$E_g$(Dy3GaS6) = 2.8 eV. The band gap of Dy is 0 eV, as it is metallic.